CaAs3 is characterized by an energy gap of approximately 0.17 eV.

AlAs is characterized by an energy gap of around 2.16 eV.

How wide is the energy gap in B12As2? It's 3.47 eV.

VAs is a metallic conductor, and has no energy gap.